Experimental results

Task: give the experimental result for InGa2N3 (P63mc, 300 nm, 1.7e+19 carriers per cm³, in the basal plane, Hall, 295 K).
Answer: electron mobility 30 cm²/(V s)

Q: What electron mobility has been measured for RuS2 (Pa-3, 3.2e+17 carriers per cm³, Hall, 295 K)?
A: 310 cm²/(V s).

Task: give the experimental result for Al0.5Ga0.5N (P63mc, 1.4e+18 carriers per cm³, Hall, 295 K).
Answer: electron mobility 33.6 cm²/(V s)

Task: give the experimental result for PdS (P42/m, polycrystal, 99% dense, Hall, 300 K).
Answer: electron mobility 230 cm²/(V s)